As measured, MgSiO3 (Pbca, polycrystal) is found to have a transverse speed of sound of 4.8 km/s.
CaSO6H4 (C2/c, 295 K) was studied experimentally, and its transverse speed of sound equals 2.6 km/s.
Au (Fm-3m, polycrystal, 295 K) was studied experimentally, and its transverse speed of sound equals 1.2 km/s.
La2Zr2O7 (Fd-3m, polycrystal, 98.75% dense) was studied experimentally, and its transverse speed of sound equals 3.7 km/s.
CoCu2SnS3Se (I-42m, 97% dense, 295 K) was studied experimentally, and its transverse speed of sound equals 2.2 km/s.
Fe (Im-3m, polycrystal, 295 K) was studied experimentally, and its transverse speed of sound equals 3.2 km/s.
As measured, AgInTe2 (I-42d, at room temperature, by ultrasonic pulse-echo, on a polycrystal) is found to have a transverse speed of sound of 1.5 km/s.
Ce (Fm-3m, polycrystal) was studied experimentally, and its transverse speed of sound equals 1.3 km/s.